Cr₂GeC
Band gap: 0 eV

ZnCN₂
Band gap: 4.32 eV

B4.3C
Band gap: 2.09 eV

CaC₆
Band gap: 0 eV